FeCo has no band gap: it is a metal. UCo2 is metallic, so its band gap is 0 eV. What is the band gap of MnFeCoGe? It has none, as it is a metal. It takes around 0.43 eV to lift an electron across the band gap of CoP3. CeCoSi is a metal, with no band gap. For Co9S8, the band gap is zero.